Some typical values of the band gap are 0 eV for NiHf2, 0 eV for Nb4NiSi, 0 eV for ZrNi2Al and 0.15 eV for NiS.